Cd4SiS6 is a semiconductor with a band gap of 2.75 eV.

How wide is the band gap in NaSbS2? It's 1.73 eV.

AgInS2 (chalcopyrite) is a semiconductor. Its band gap is approximately 1.9 eV.

The band gap of LaS is 0 eV, as it is metallic.